Values from experiment

## MgZrN2 (Fm-3m)
Measured results
unit cell: a = 4.54 Å

## LiFe5O8 (P4332)
Measured results
unit cell: a = 8.32 Å, 10.3 Å³ per atom

## Cs3W2Cl9 (P63/mmc)
Measured results
unit cell: a = 7.38 Å, c = 17.09 Å, 28.8 Å³ per atom

## Cu2CdGeS0.4Se3.6 (I-42m)
Measured results
unit cell: a = 5.72 Å, c = 10.99 Å

## BiC2ON9H6S (P-1, 298 K)
Measured results
unit cell: 11.8 Å³ per atom

## Mo0.4Ta0.6S2 (R3m, 3-layer polytype)
Measured results
unit cell: a = 3.26 Å, c = 18.12 Å

## PbTiO3 (P4mm, tetragonal perovskite, 300 K)
Measured results
unit cell: a = 3.9 Å, c = 4.15 Å

## CaCO3 (P1)
Measured results
unit cell: 12.4 Å³ per atom

## FeP (Pnma, orthorhombic MnP-type, Pnma setting, 300 K)
Measured results
unit cell: a = 5.2 Å, b = 3.1 Å, c = 5.79 Å

## SmRh2Si2 (I4/mmm, powder, tetragonal ThCr2Si2-type)
Measured results
unit cell: a = 4.06 Å, c = 10.04 Å

## Nd2P3H5O10 (P21/c)
Measured results
unit cell: 11.8 Å³ per atom

## Ti6Si2B (P-62m, polycrystal, 295 K)
Measured results
unit cell: a = 6.8 Å, c = 3.34 Å

## Tm2Ni21B6 (Fm-3m)
Measured results
unit cell: a = 10.63 Å, 10.4 Å³ per atom

## Mg0.956Al0.044B2 (P6/mmm)
Measured results
unit cell: a = 3.08 Å, c = 3.49 Å

## In5Cl9 (R-3c)
Measured results
unit cell: a = 12.34 Å, c = 17.83 Å, 28.0 Å³ per atom

## Rb0.97Ni0.97V1.03F6 (Fd-3m, 301 K)
Measured results
unit cell: a = 10.25 Å